AlLa is metallic, so its band gap is 0 eV.

Cu3Al2 is a metal, with no band gap.